CuIr₂S₄ is known to have a bandgap of about 0.15 eV. Eg(CsHfCuSe₃) = 1.2 eV. CuTlTe₂ and copper thiogallate have bandgaps of 0.9 and 2.43 eV, respectively.